{"formula": "H10WC4Cl4O2 (Cc, 100 K)", "source": "experimental", "unit cell": "12.8 Å³ per atom"}